Measured properties

As measured, Ba2Ti2Fe2As4O (I4/mmm, roughly, in the basal plane, at 300 K, from two-Drude fits to optical conductivity, on a single crystal) is found to have a plasma energy of 2.7 eV.
As measured, Na (Im-3m) is found to have a plasma energy of 5.7 eV.